For Tl2CdGeSe4, the bandgap is approximately 1.71 eV. The conduction band of GeTe lies 0.7 eV above its valence band. Sr18Ge9O5S31 has a wider bandgap (3.61 eV) than Ba3GeTeS4 (2.5 eV).